Energy gap
- Ga2.5As1.5Se1.5: 1.6 eV
- Y3Ga5O12: 6.6 eV
- GaPO4: 7.1 eV
- URuGa: 0 eV
- Ba2YGaTe5: 1.08 eV
- AgGaO2 (β): 2.18 eV